How wide is the band gap in AgIn(WO4)2? It's 3.12 eV. The accepted value for the band gap of Na2In2SiS6 is about 3.27 eV. Co3In2S2 is a metal, with no band gap. V3In has no band gap: it is a metal. In0.821Ga0.179As ($E_g$ = 0.54 eV) is a semiconductor. In4SnSe4's band gap is 1.6 eV.